Table 1. Band-gap energy of some solids
Material	E_g (eV)
CsCdInTe3	1.78
Cd0.9432Zn0.0568Te	1.55